Table 9. Energy gap of some solids
Material	E_g (eV)
KCa2Fe4As4F2	0
K2V3O8	0.5
K2Cu2ThS4	2.17
K	0
K2CdSnS4	2.2
Kr	11.61